Sr3.00N0.97O0.050Bi1.060 is a semiconductor. Its energy gap is around 0.89 eV.

It takes around 4.0 eV to lift an electron across the energy gap of lithium indium oxide (LiInO₂).

What is the energy gap of Ti0.993V0.007O2? It is approximately 3.18 eV.

Ba₃SiO is a semiconductor whose energy gap is 0.62 eV.